| Crystal | Eg (eV) |
|---|---|
| YRuB2 | 0 |
| yttrium(III) hydride (YH3) | 2.45 |
| CsYSiS4 | 3.8 |
| YRuO3 | 0.07 |